Argon's gap is about 14.2 eV.

Americium is a metal (E_g = 0 eV).

E_g(FeGa2.466Al0.534) = 0.35 eV.

The gap in Ca5Al2Sb6 amounts to 0.5 eV.